It takes about 1.04 eV to lift an electron across the bandgap of Cu2Ga4Te7.

Li0.5Zn0.5Ge1.5Ga0.5N3 is known to have a bandgap of 3.27 eV.

Zn0.76Ga0.24N0.24O0.76 is characterized by a bandgap of about 2.83 eV.

Nb5Ga3 is a metal, with no bandgap.

KGaGeSe4 is known to have a bandgap of approximately 2.32 eV.

How wide is the bandgap in Ga0.6In0.4Sb? It's around 0.4 eV.

What is the bandgap of Li0.6Ag0.4GaS2? It is approximately 3.4 eV.

PdGa5 has a bandgap of 0 eV. It is a metal.

Ga0.999Eu0.001N is characterized by a bandgap of about 3.39 eV.

What is the bandgap of UNi2Ga? It has none, as it is a metal.